HfS1.2Se0.8 exhibits a bandgap of 1.66 eV.

Another example is Ga₄SnS₇, with a bandgap of 3.1 eV.